GaAs0.25Sb0.75 is a semiconductor. Its band gap is around 0.68 eV. GaAs0.5Sb0.5 is a semiconductor whose band gap is 0.81 eV. BaCo2As2 is metallic, so its band gap is 0 eV. CoAs2 is a narrow-gap material whose band gap is around 0.35 eV. La5As2S9Cl3 (E_g = 2.87 eV) is a semiconductor. CeRh2As2 is a metal, with no band gap. LiAsSe2 is a semiconductor with a band gap of 1.06 eV. Take the band gap of Ag3AsS3 to be about 2.0 eV. TiAs has no band gap: it is a metal. The band gap of BaFe4As12 is 0 eV, as it is metallic.